Reported measurements

[measured] Ni3.04Al0.88Ta0.08 (Pm-3m, 5 K): elastic constant C12 = 154 GPa
[measured] MgO (Fm-3m): elastic constant C12 = 95.36 GPa
[measured] Bi2Ga4O9 (Pbam, 295 K): elastic constant C12 = 74.2 GPa
[measured] YNi2B2C (I4/mmm, 300 K): elastic constant C12 = 145 GPa
[measured] MgSiO3 (Pnma): elastic constant C12 = 146 GPa
[measured] Al0.8Co6.32W0.88 (Pm-3m, 5 K): elastic constant C12 = 172 GPa
[measured] ZrC (Fm-3m, roughly, at room temperature, from phonon dispersion curves): elastic constant C12 = 100 GPa
[measured] HgCl (I4/mmm): elastic constant C12 = 17.1 GPa
[measured] InAs (F-43m, 293 K): elastic constant C12 = 45.4 GPa
[measured] Pb (Fm-3m, at room temperature, on a single crystal): elastic constant C12 = 42.3 GPa
[measured] Cd (P63/mmc, 300 K): elastic constant C12 = 39.5 GPa
[measured] SiO2 (P41212): elastic constant C12 = 3.8 GPa